| Compound | Band-gap energy (eV) |
|---|---|
| Dy2O3 | 5.0 |
| ZnDy2S4 | 3.1 |
| CdDy2S4 | 2.5 |
| DyV2BiO8 | 2.66 |
| DyOBr | 5.41 |
| Dy2Mo2O7 | 0.17 |